For CdHgC₄(SN)₄, Eg = 3.27 eV. CdS (wurtzite) has a gap of 2.42 eV. What is the gap of K₆CdTe₄? It is 2.51 eV. Eu(CdP)₂ is known to have a gap of 1.23 eV. For Zn0.07Cd0.93S, Eg = 2.5 eV. CsAgCdS₂ is a semiconductor whose gap is about 2.42 eV.